PrAu2Si2 is a metal (E_g = 0 eV). CsAu possesses a bandgap of approximately 2.5 eV.